It takes 2.28 eV to lift an electron across the band gap of Cd₂P₂Se₆.

What is the band gap of Hg₃AsSe₄Br? It is 2.1 eV.